AlPtU is a metallic conductor, and has no band gap. Lithium platinate is a semiconductor whose band gap is approximately 2.3 eV. Another example is platinum monosulfide, with a band gap of 0.64 eV. PtSbS is a metal (Eg = 0 eV). For LaPt3P, the band gap is zero. The band gap of Cu3Pt is 0 eV, as it is metallic.